| Crystal | $E_g$ (eV) |
|---|---|
| Cr3Rh | 0 |
| Sr2CrNbO6 | 2.36 |
| Na2Cr3As3 | 0 |
| chromium disilicide (CrSi2) | 0.35 |
| chromium antimony triselenide | 0.7 |
| chromium sesquisulfide | 0.9 |